| Compound | $E_g$ (eV) |
|---|---|
| LiAg3(RuO3)2 | 0.1 |
| Li2Co(WO4)2 | 2.96 |
| Li2NiSn3S8 | 1.35 |
| lithium orthothiostannate | 3.54 |